UIr₂ has no forbidden gap: it is a metal.

UB₂C has a forbidden gap of 0 eV. It is a metal.

For UIn₃, the forbidden gap is zero.

Hg₃Te₂UCl₆ is characterized by a forbidden gap of 2.6 eV.

UCo₂Ge₂ has a forbidden gap of 0 eV. It is a metal.

UIr has no forbidden gap: it is a metal.